| formula | value [fractional coordinate], lab-measured |
|---|---|
| ZrO2 (P42/nmc, nanostructure): Oxygen fractional coordinate z(O) (0.25 is the cubic fluorite site) in tetragonal ZrO2 with 7 mol% Sc2O3 (13% of cations Sc), 25 nm crystallites; up from 0.215 at 3 mol% Sc2O3, so Sc reduces the oxygen displacement along c | 0.228 |